Band gap
- LaFS0.25Se0.75: 2.28 eV
- SmSF: 2.53 eV
- ScCuS2: 2.05 eV
- La3GaS5O: 2.3 eV